What is the gap of B6Th? It has none, as it is a metal.

The conduction band of KB3P2S10 lies approximately 3.49 eV above its valence band.

For Mn2B, the gap is zero.

What is the gap of B4Ru4Sc? It has none, as it is a metal.

Sr2Mg(BO3)2 has a gap of around 7.21 eV.

RuB2 has a gap of 0 eV. It is a metal.

Re3B is a metallic conductor, and has no gap.

Fe2B is a metallic conductor, and has no gap.

How wide is the gap in GdAl3(BO3)4? It's 7.08 eV.

CeB2Rh2C has no gap: it is a metal.